BaZr0.5Sn0.5O3 is a wide-gap material with a band gap of 4.2 eV.

What is the band gap of Pb2.2Sn0.8O4? It is 2.5 eV.

The band gap of Na₂SnO₃ is approximately 4.2 eV.

Ca₃Co₄Sn₁₃ has no band gap: it is a metal.